barium tantalum oxynitride
Band gap: 1.8 eV

erbium manganite
Band gap: 1.6 eV

Zn₂Te₃O₈
Band gap: 3.75 eV

Sr₂Mg(BO₃)₂
Band gap: 7.21 eV

Er₂Ti₂S₂O₅
Band gap: 1.94 eV

Na₃C₃N₃O₃
Band gap: 5.06 eV